PdCoO2 is a metallic conductor, and has no band gap.

The band gap of Pb3Nb4O13 is approximately 2.95 eV.

CaRuO3 is a metallic conductor, and has no band gap.

Take the band gap of Bi2TeO5 to be about 3.21 eV.